formula, source, value [A^3 per formula unit]
"Bi2Pt (P31m): Volume per PtBi2 formula unit in the cubic pyrite-type Pa-3 structure, taken in place of the trigonal P31m structure; the value itself, not a difference", lab-measured, 75.06
"YVO4 (I41/amd, powder): Volume per formula unit with Sc on 10% of the Y sites, in YVO4 that also has 2% Bi (down from 79.9 A^3 without Sc)", lab-measured, 79